Table 7. Band gap of some solids
Material	E_g (eV)
tungsten	0
Ba₂CoWO₆	2.46
Sr₂WO₅	4.0
K₃WO₃F₃	4.3
KY(WO₄)₂	4.3
CsMg0.25W1.75O6	3.5